Measured properties

| formula | positron lifetime [ps], measured |
|---|---|
| Fe3Al (Fm-3m, in slightly iron-rich Fe₇₆.₃Al₂₃.₇, at 20 °C) | 112 |